| Material | $E_g$ (eV) |
|---|---|
| Cs₂MgGe₃Se₈ | 2.04 |
| CsCuTeS₃ | 2.15 |
| Cs2SnCl5.6Br0.4 | 3.87 |
| CsB₃O₅ | 7.42 |